| Material | E_g (eV) |
|---|---|
| YCuOSe | 2.58 |
| CuGaS0.5Se1.5 | 1.87 |
| CuGaSe0.75Te1.25 | 1.44 |
| Cu₂PbO₂ | 1.7 |